The bandgap in Ca3Fe2Cl2O5 amounts to 2.08 eV.

For CaMnBi2, the bandgap is zero.